Measured properties

formula	electron affinity (measured) [eV]
CdS (P63mc)	4.8
WS2 (R3m, film, 1 layer)	3.62
InP (F-43m, zincblende)	4.38
Ga2O3 (C2/m, (100) face)	4
In2O3 (Ia-3, surface, (111) face, 300 K)	4.18
Li2MnO3 (C2/m, film)	3.51
KCl (Fm-3m)	0.6